Experimental results

CoSb3 (Im-3, skutterudite, ultraviolet photoemission spectroscopy) | measured | band gap 0.03 eV
Sn (Fd-3m, at an unstated temperature) | measured | band gap 0 eV
As0.7P0.3 (Cmce, photoluminescence peak, 295 K) | measured | band gap 0.28 eV
InAs (F-43m, zinc blende) | measured | band gap 0.42 eV
Si3N4 (Fd-3m) | measured | band gap 5.05 eV
U3O8 (Amm2, film, UV-vis spectroscopy) | measured | band gap 1.89 eV
ScN (Fm-3m, spectroscopic ellipsometry) | measured | band gap 1.1 eV
NdZnAsO (P4/nmm, optical) | measured | band gap 1.9 eV
BaZrS3 (Pnma, ceramic, distorted perovskite, photoluminescence, 300 K) | measured | band gap 1.81 eV
SnS2 (P-3m1, film, 2H hexagonal (CdI2 type), UV-Vis transmittance) | measured | band gap 2.17 eV
SnS2 (P-3m1, nanostructure, 2H layered hexagonal, UV-vis absorption spectroscopy) | measured | band gap 2.18 eV
B0.006Ga0.994As (F-43m, photoreflectance, 295 K) | measured | band gap 1.43 eV
MgBi2O6 (P42/mnm, powder, trirutile, UV-Vis diffuse reflectance) | measured | band gap 1.66 eV
Ba2AlSbS5 (Pnma, powder, diffuse reflectance, 295 K) | measured | band gap 2.57 eV
Sr2GaNbO6 (I4/m, powder, diffuse reflectance) | measured | band gap 3.8 eV
Ba0.71Sr0.29Si2 (Pnma, orthorhombic BaSi2-type, optical transmission, 300 K) | measured | band gap 1.35 eV
Na0.3K0.7Ag2PS4 (I-42m, optical absorption edge) | measured | band gap 2.89 eV
SrTiO3 (Pm-3m, ellipsometry) | measured | band gap 3.22 eV
ZnO (P63mc, film, hexagonal wurtzite, spectroscopic ellipsometry) | measured | band gap 3.42 eV
Sr2CdGe2S6O (P-421m, powder, diffuse reflectance, 295 K) | measured | band gap 3.13 eV
TlS (I4/mcm, thermal gap from intrinsic conductivity normal to the cleavage plane) | measured | band gap 0.96 eV
SmScO3 (Pnma, film, ellipsometry) | measured | band gap 5.55 eV
DyNbO4 (C2/c, powder, monoclinic fergusonite, diffuse reflectance, 300 K) | measured | band gap 4.9 eV
ZnS (F-43m, nanostructure) | measured | band gap 3.82 eV